{"formula": "FeSO4 (Cmcm, 298.15 K)", "source": "lab-measured", "heat capacity [J/(mol K)]": 100.6}
{"formula": "Te (P3121, 298.15 K)", "source": "lab-measured", "heat capacity [J/(mol K)]": 25.7}
{"formula": "PbO (P4/nmm, 298.15 K)", "source": "lab-measured", "heat capacity [J/(mol K)]": 45.8}
{"formula": "BaCeO3 (Pnma, polycrystal, 298.15 K)", "source": "lab-measured", "heat capacity [J/(mol K)]": 114.8}
{"formula": "C2H5NO2 (P21, 298.15 K)", "source": "lab-measured", "heat capacity [J/(mol K)]": 99.52}
{"formula": "Fe0.99O (Fm-3m, powder, wüstite, 298 K)", "source": "lab-measured", "heat capacity [J/(mol K)]": 47.42}
{"formula": "BN (F-43m, at 300 K)", "source": "lab-measured", "heat capacity [J/(mol K)]": 16}
{"formula": "ZnTe (F-43m, 298.15 K)", "source": "lab-measured", "heat capacity [J/(mol K)]": 49.52}
{"formula": "Ce (Fm-3m, 298.15 K)", "source": "lab-measured", "heat capacity [J/(mol K)]": 26.9}
{"formula": "CrF3 (R-3c, 298.15 K)", "source": "lab-measured", "heat capacity [J/(mol K)]": 78.72}
{"formula": "TiC (Fm-3m, 300 K)", "source": "lab-measured", "heat capacity [J/(mol K)]": 33.9}
{"formula": "Mn2SiO4 (Pnma, 298.15 K)", "source": "lab-measured", "heat capacity [J/(mol K)]": 129.9}